formula, source, band gap [eV]
"Ni0.12Mg0.88O (Fm-3m, rock-salt solid solution, UV-visible optical absorption)", lab-measured, 4.8
"Zn0.95Mn0.05S (F-43m, nanostructure, UV-visible absorption)", lab-measured, 3.45
HgIn2Se4 (I-4), lab-measured, 1.45
"Zn0.96S (P63mc, nanostructure, UV-vis reflectance)", lab-measured, 3.67
"Al1.997Ga1.123In2.88P6 (F-43m, indirect edge from photocurrent-derived absorption)", lab-measured, 2.24
"Si0.2Ge0.8 (P63/mmc, hexagonal (lonsdaleite, 2H) random alloy, photoluminescence (FTIR), 4 K)", lab-measured, 0.57
"Al0.27Ga0.73N (P63mc, wurtzite, optical transmission)", lab-measured, 4.0
"Ge0.81Sn0.19 (Fd-3m, band-to-band photoluminescence peak, 295 K)", lab-measured, 0.3
"CuP2 (P21/c, optical absorption edge at room temperature)", lab-measured, 1.55
KF (Fm-3m), lab-measured, 10.8
"Sb2Te2Se (R-3m, infrared transmission, 300 K)", lab-measured, 0.24
"GaCuO2 (Pna21, powder, diffuse reflectance absorption edge)", lab-measured, 1.47